Band gap
- V₂O₃: 0.6 eV
- IrV₂: 0 eV
- RbV₃Sb₅: 0 eV
- Tl₃VS₄: 1.8 eV
- Lu0.5Pr0.5VO4: 3.21 eV
- LaVO₄: 3.5 eV
- ScV0.4P0.6O4: 3.61 eV
- Ti0.9688V0.0312O2: 3.22 eV
- CsVO₃: 3.1 eV
- V₃Ge: 0 eV